The band gap is 2.7 eV in SrGeO3 (Pm-3m), against 2.6 eV in Tl2Ge2S5.

Consider Co2GeO4, which has a band gap of around 3.16 eV.

SrCdGeSe4 is a semiconductor with a band gap of around 1.9 eV.

Consider PbGeS3, which has a band gap of 2.57 eV.

GeO2 (rutile) has a 4.68 eV band gap.